Experimental results

| compound | Vickers hardness [GPa], experimental |
|---|---|
| Ti4AlN3 (P63/mmc, polycrystal) | 2.5 |
| TiAl(CrC)2 (P63/mmc, polycrystal, 97.5% dense, load 19.61 N) | 7.62 |
| Nb0.908Mo0.092 (Im-3m, load 9.81 N, 300 K) | 1.72 |
| Ni3S4 (Fd-3m, load 0.98 N) | 3.72 |
| Hf4TaC5 (Fm-3m, 98.3% dense, load 9.8 N) | 18.4 |
| CeRh3 (Pm-3m, polycrystal) | 2 |
| Nb0.845Mo0.155 (Im-3m, load 9.81 N, 300 K) | 2.18 |
| CrB2 (P6/mmm, load 0.49 N) | 20.6 |
| Cr23C6 (Fm-3m, polycrystal, load 9.81 N) | 14.1 |
| Ru (P63/mmc) | 2.26 |
| PIr2 (Fm-3m, polycrystal, load 9.8 N) | 11.8 |
| Ni2Pt7 (Fm-3m, load 9.807 N) | 2.12 |